compound & method & band gap [eV] \\
\hline
WS2 (P63/mmc, nanostructure, 1 layer, scanning tunnelling spectroscopy, 300 K) & experiment & 2.38 \\